Measured properties

| formula | unit cell, measured |
|---|---|
| Al0.92Zn0.08 (Fm-3m) | a = 4.043 Å |
| InGaZn2O5 (P63/mmc) | a = 3.291 Å, c = 22.485 Å |
| Zn2TaN3 (P63mc) | a = 3.395 Å, c = 5.4 Å |
| Tl3BSe3 (P21/m) | 27.18 Å³ per atom |